Values from experiment

## Ba (Im-3m, with the zero-point energy taken out)
Measured results
cohesive energy: 1.91 eV per atom

## MgS (Fm-3m, with the zero-point energy taken out)
Measured results
cohesive energy: 4.04 eV per atom